Values from experiment

In the laboratory, CsPbBr2Cl (Pnma) shows a band gap of 2.59 eV.
In the laboratory, Hf3SeS5 (P-3m1, optical absorption edge, 300 K) shows a band gap of 1.73 eV.
According to lab measurements, Hg0.755Cd0.245Te (F-43m, optical transmission, 300 K) has a band gap of 0.23 eV.
In the laboratory, Cs2Hg3S4 (Ibam) shows a band gap of 2.8 eV.
According to lab measurements, YNbO4 (C2/c, powder, absorption edge and luminescence excitation) has a band gap of 4.1 eV.
In the laboratory, Cd4GeS6Co0.005 (Cc, optical, 300 K) shows a band gap of 2.44 eV.
According to lab measurements, NiI2 (C2/m, optical absorption edge (charge-transfer gap), 2 K) has a band gap of 1.6 eV.
According to lab measurements, Ge0.25Sn0.75S (Pnma, nanostructure, diffuse reflectance) has a band gap of 1.27 eV.
According to lab measurements, Pb0.91Ge0.09Se (Fm-3m, infrared diffuse reflectance, 295 K) has a band gap of 0.28 eV.
In the laboratory, AgGa0.31In0.69Se2 (I-42d, film, optical transmission and reflection) shows a band gap of 1.45 eV.
According to lab measurements, Bi12GeO20 (I23, optical) has a band gap of 3.25 eV.
In the laboratory, Mg2Sn (Fm-3m) shows a band gap of 0.34 eV.
In the laboratory, NiO (R-3m, film, optical absorption) shows a band gap of 3.94 eV.
According to lab measurements, DyVO4 (I41/amd, nanostructure, diffuse reflectance) has a band gap of 3.79 eV.
In the laboratory, Sr1.3Pb0.7GeSe4 (Ama2) shows a band gap of 1.65 eV.
According to lab measurements, Cr2CdSe4 (Fd-3m, 300 K) has a band gap of 1.3 eV.
In the laboratory, CdS (P63mc, nanostructure, hexagonal (wurtzite), UV-vis diffuse reflectance) shows a band gap of 2.41 eV.
In the laboratory, GeBi4Te7 (P-3m1, layered, alternating Bi2Te3 quintuple and GeBi2Te4 septuple layers, PbBi4Te7 type, ARPES, 23 K) shows a band gap of 0.17 eV.
In the laboratory, CeO2 (Fm-3m, powder, fluorite, diffuse reflectance) shows a band gap of 3.25 eV.
According to lab measurements, TiO2 (I41/amd, film, anatase, UV-visible absorption) has a band gap of 3.29 eV.
In the laboratory, MnO (Fm-3m, powder, UV-vis spectroscopy) shows a band gap of 4.13 eV.
According to lab measurements, Sr2ZnCu2(SO)2 (I4/mmm) has a band gap of 2.7 eV.
In the laboratory, Ag2CrO4 (Pnma, powder) shows a band gap of 1.75 eV.
In the laboratory, CsAgSe4 (P212121, optical diffuse reflectance) shows a band gap of 1.63 eV.